BaZrO3
Band gap: 5.3 eV

BaIn2O4
Band gap: 2.8 eV

BaNb2O6
Band gap: 3.77 eV

BaFe1.79Se3
Band gap: 0.3 eV